Fe3Sc2Si5 is a metal (Eg = 0 eV).

How wide is the band gap in silicon diphosphide? It's approximately 2.0 eV.

It takes about 0.35 eV to lift an electron across the band gap of chromium disilicide (CrSi2).

Cadmium silicon diphosphide (CdSiP2) is a semiconductor. Its band gap is around 2.2 eV.

Ru2Si3 (orthorhombic) is a semiconductor with a band gap of 1.08 eV.

Cu1.92Zn0.98Ge0.18Si0.85Se4 (Eg = 1.95 eV) is a semiconductor.